Values from experiment

| formula | value [1e-12 1/Pa], measured |
|---|---|
| CdTe (F-43m, powder, 294 K): Compressibility of the mean instantaneous Cd-Te bond length from EXAFS in zinc-blende CdTe, -(1/r)(dr/dP), at zero pressure and room temperature (positive: the bond shortens under hydrostatic pressure); Murnaghan fit over 0.4-3.1 GPa | 7.23 |